| Material | Bandgap (eV) |
|---|---|
| GaP0.8As0.2 | 2.2 |
| BiGaTeO6 | 3.49 |
| Cu0.59Ga0.575Ge0.42S2 | 2.41 |
| Al0.8Ga0.2Sb | 1.49 |